[measured] In0.8Sn0.188Pd3.012 (I4/mmm): unit cell = a = 4.114 Å, c = 7.436 Å
[measured] Sr2B2O5 (P21/c): unit cell = 13.56 Å³ per atom
[measured] YPO4 (I41/amd, powder, xenotime (zircon-type) tetragonal, 300 K): unit cell = a = 6.88 Å, c = 6.019 Å
[measured] LiNi0.4Mn0.4Co0.2O2 (R-3m, powder, layered alpha-NaFeO2 type, rhombohedral, hexagonal setting): unit cell = a = 2.869 Å, c = 14.265 Å
[measured] Te4Mo3 (R-3, 293 K): unit cell = a = 10.179 Å, c = 11.674 Å, 24.94 Å³ per atom
[measured] GdVO3 (Pnma): unit cell = b = 7.637 Å
[measured] NdAl0.93Ge0.98 (I41md, 295 K): unit cell = a = 4.224 Å, c = 14.576 Å
[measured] C9H10N2S2 (P-1, 295 K): unit cell = 11.34 Å³ per atom
[measured] ZrSe3 (P21/m): unit cell = 23.74 Å³ per atom
[measured] USbSe (P4/nmm): unit cell = a = 4.173 Å, c = 8.681 Å, 25.20 Å³ per atom
[measured] UIr2 (Fd-3m): unit cell = a = 7.509 Å, 17.64 Å³ per atom
[measured] AgAlS2 (I-42d): unit cell = a = 5.69 Å, c = 10.24 Å